Gap
- LaIr2Si2: 0 eV
- LaPd2As2: 0 eV